| Material | E_g (eV) |
|---|---|
| Sr2ZnGe2OS6 | 3.3 |
| Sr2Si5N8 | 4.68 |
| Sr3BiN | 0.89 |
| SrAlSi | 0 |
| SrFe2P2 | 0 |
| strontium oxide (SrO) | 5.8 |